Cu₂S (chalcocite) and Cu₂EuGeSe₄ have band gaps of 1.2 and 1.74 eV, respectively. CuAlCl₄ is a wide-gap material with a band gap of 4.39 eV. What is the band gap of Cu₃Pd? It has none, as it is a metal. $E_g$(Cu₂ZnSiTe₄) = 1.47 eV. Going from CuInGeSe₄ to CuP₂, the band gap rises from 1.26 eV to 1.55 eV. The band gap of MnCu₂GeSe₄ (1.48 eV) is narrower than that of BaSr₂Sc₂Cu₂S₂O₅ (3.21 eV). For Cu₃Sn, the band gap is zero.